Sr(RuO3)2 is a narrow-gap material. Its forbidden gap is approximately 0.4 eV. The forbidden gap is 4.0 eV in rubidium iodate, against 3.6 eV in tin(IV) oxide (SnO2). The accepted value for the forbidden gap of K3WO3F3 is about 4.3 eV. The forbidden gap of Cd3Se3O10 is 4.39 eV. Sr3SiO exhibits a forbidden gap of about 0.84 eV. C4H8N2O3's forbidden gap is about 4.95 eV. How wide is the forbidden gap in tellurium dioxide? It's approximately 3.8 eV. The valence and conduction bands of RbAu(IO3)4 are separated by around 2.5 eV. For dysprosium oxide (Dy2O3), the forbidden gap is approximately 5.0 eV.